| Compound | Band gap (eV) |
|---|---|
| IrZn2 | 0 |
| ZnP2 (P41212) | 2.21 |
| zinc monoantimonide (ZnSb) | 0.56 |
| MgZn2 | 0 |
| CsZn0.25W1.75O6 | 3.5 |
| ZnCd3O4 | 2.8 |
| Sr2ZnGe2O7 | 4.31 |
| zinc nitride fluoride (Zn2NF) | 2.8 |
| Zn0.9Ga0.1N0.1O0.9 | 2.82 |
| Cs2ZnSn3Se8 | 2.12 |